The band gap of Nb4NiSi is 0 eV, as it is metallic.

The band gap in LiNiPO4 amounts to approximately 5.1 eV.

TiNi2Sn is a metal ($E_g$ = 0 eV).

What is the band gap of YNi5? It has none, as it is a metal.

The accepted value for the band gap of NiCr2O4 is 1.8 eV.

Ni3CuN is a metal, with no band gap.